LiI exhibits a bandgap of 6.1 eV.

LiNiPO4 exhibits a bandgap of about 5.1 eV.

It takes 3.54 eV to lift an electron across the bandgap of LiBa2GaS4.

The bandgap of LiGa2Rh is 0 eV, as it is metallic.

LiCaAlF6 is an insulator with a bandgap of about 12.65 eV.

LiRh has no bandgap: it is a metal.